Li3CuO3 is known to have a bandgap of 0.88 eV.

LiMo6S8 is metallic, so its bandgap is 0 eV.

LiH3(SeO3)2 is a wide-gap material whose bandgap is around 4.9 eV.

Trilithium vanadate has a 3.87 eV bandgap.

For lithium hexathiohypodiphosphate, the bandgap is 3.74 eV.

Lithium yttrium fluoride (LiYF4)'s bandgap is approximately 10.3 eV.